Measured properties

In the laboratory, LaFe4P12 (Im-3, for the 2p3/2 line, counted from the Fermi level, by x-ray photoemission, on a powder, for P) shows a core-level binding energy of 129.3 eV. In the laboratory, TiC (Fm-3m, for the 2p3/2 line, counted from the Fermi level, by x-ray photoemission, on a single crystal, for Ti) shows a core-level binding energy of 454.8 eV.